Values from experiment

## SiC (P63mc, above 300 K, by optical absorption)
Measured results
temperature slope of the gap: -0.33 meV/K